It takes 1.2 eV to lift an electron across the band gap of OsSbS.

E_g(antimony selenoiodide) = 1.7 eV.

U3Ni3Sb4 possesses a band gap of around 0.27 eV.

CuPb13Sb7S24 is characterized by a band gap of 1.44 eV.

The conduction band of TmNiSb lies 0.26 eV above its valence band.

The band gap of Cu3SbSe3 is about 0.95 eV.

Cs3Bi0.96Sb1.04Br9 possesses a band gap of 2.47 eV.

GST (Ge2Sb2Te5) exhibits a band gap of around 0.5 eV.

Consider zinc monoantimonide (ZnSb), which has a band gap of around 0.56 eV.

Ga0.832In0.168As0.134Sb0.866 exhibits a band gap of approximately 0.56 eV.